What is the band gap of Cu3Sn? It has none, as it is a metal. Sn3Sb2 has a band gap of 0 eV. It is a metal. CsSnBr0.99Cl2.01 is characterized by a band gap of around 2.42 eV. For URuSn, the band gap is zero. The band gap of Ag3Sn is 0 eV, as it is metallic. What is the band gap of SnSe2? It is about 1.0 eV.